Ca3Ir4Sn13 is a metal ($E_g$ = 0 eV). The accepted value for the band gap of CaV2O4 is about 0.07 eV. ScCuCa0.03O2 and Ca2InSbO6 have band gaps of 3.9 and 4.5 eV, respectively.